Experimental results

Cu2Ga0.1Ge0.9Se3 (Imm2, 1.4e+21 carriers per cm³, Hall, 295 K) | measured | hole mobility 4.8 cm²/(V s)